The conduction band of KPb2C2O6F lies 3.9 eV above its valence band.

CsPbBr0.9Cl2.1 is known to have a bandgap of approximately 2.72 eV.